CePd2Si2
Forbidden gap: 0 eV

CeFeGe3
Forbidden gap: 0 eV

cerium(III) oxide (Ce2O3)
Forbidden gap: 2.4 eV

CePt5
Forbidden gap: 0 eV